What is the band gap of KC6? It has none, as it is a metal.

LuB2C2 is a metallic conductor, and has no band gap.

BiOBr0.125I0.875 possesses a band gap of 1.75 eV.

Cs3Bi1.2Sb0.8Br9 is a semiconductor whose band gap is around 2.47 eV.

Pb3Se2Br2's band gap is 1.48 eV.

Another example is Cs2Sn0.5Ti0.5Br6, with a band gap of 1.82 eV.